E_g(Bi2MoO6) = 2.7 eV. The forbidden gap is 1.81 eV in TlBiP2S6, against 0.2 eV in Bi2Te1.5S1.5. What is the forbidden gap of Bi2Fe4O9? It is approximately 2.1 eV. Bismuthyl chloride is a wide-gap material whose forbidden gap is 3.22 eV. Consider Bi2CrO6, which has a forbidden gap of 2.05 eV. Bi2Te2.1Se0.9's forbidden gap is about 0.33 eV. Bi2OS2 has a forbidden gap of approximately 0.99 eV. The forbidden gap of SrPd2Bi2 is 0 eV, as it is metallic. The forbidden gap in bismuth sulfide (Bi2S3) amounts to 1.3 eV.